Take the bandgap of Rb₃Ta₂AsS₁₁ to be 2.21 eV.

RhAsS and SmZnAsO have bandgaps of 1.2 and 1.9 eV, respectively.

Eu(ZnAs)₂ is a semiconductor with a bandgap of 1.12 eV.